Measured properties

HO2Tb (P21/m) was studied experimentally, and its Néel temperature equals 10 K.
As measured, YbMn2Si2 (I4/mmm, of the Mn moments, for Mn) is found to have a Néel temperature of 526 K.
As measured, Nb3CoS6 (P6322, from the magnetic susceptibility, on a single crystal) is found to have a Néel temperature of 27.5 K.
As measured, CeSbTe (P4/nmm, by magnetic susceptibility, on a single crystal) is found to have a Néel temperature of 2.75 K.
As measured, Ba2Cu3(ClO2)2 (I4/mmm, where the Cu at (0, 0.5, 0) orders, by neutron diffraction, on a powder) is found to have a Néel temperature of 324 K.
La3OsO7 (Cmcm, by magnetisation, on a polycrystal) was studied experimentally, and its Néel temperature equals 45 K.
TbGe2Ru2 (I4/mmm, of the Tb moments, by magnetic measurements, for Tb) was studied experimentally, and its Néel temperature equals 37 K.
As measured, V2O3 (C2/c, roughly, on cooling, against 170 K on warming, by neutron diffraction, on a powder and single crystals) is found to have a Néel temperature of 154 K.